Zn0.88Mn0.12Te has a gap of 2.32 eV. Another example is Zn0.59Be0.41Se, with a gap of 3.64 eV. Zinc diiodide is known to have a gap of about 4.75 eV. For zinc iron oxide (ZnFe₂O₄), E_g = 1.9 eV. E_g(Zn0.51Mn0.49Ga2Se4) = 2.38 eV. Li₂ZnGeS₄ is characterized by a gap of 4.07 eV. For Cs₂ZnSn₃Se₈, the gap is approximately 2.12 eV. Zn0.07Ga0.93N0.93O0.07 is characterized by a gap of 2.89 eV. Cu2.07Zn1.06Ge0.86Si0.10Se4 possesses a gap of 1.36 eV. E_g(Na₂Zn₂S₃) = 3.6 eV.